Experimental results

compound & method & unit cell \\
\hline
CsScAs2H2O8 (P21/c, 293 K) & experiment & 13.9 Å³ per atom \\
CuGaTe2 (I-42d, film) & experiment & a = 6.01 Å, c = 11.98 Å \\